SrPtAs is metallic, so its energy gap is 0 eV. The valence and conduction bands of Ar are separated by approximately 14.2 eV.